Table 8. Gap of some solids
Material	Eg (eV)
ThSeO	1.65
K2Cu2ThS4	2.17